For red copper oxide, the energy gap is 2.1 eV.

Copper(II) orthovanadate possesses an energy gap of around 2.0 eV.

Bismuth manganite (BiMnO3) is known to have an energy gap of 0.9 eV.

The energy gap of Eu2CuO4 (1.7 eV) is narrower than that of Ba0.4Sr0.6Nb2O6 (3.35 eV).

The energy gap in La2MoO6 amounts to about 3.65 eV.

The accepted value for the energy gap of Te2V2O9 is 2.0 eV.

K0.5Bi0.5TiO3 is a wide-gap material whose energy gap is about 3.01 eV.

For neodymium monoxide (NdO), the energy gap is zero.

$E_g$(Al4SiO8) = 7.7 eV.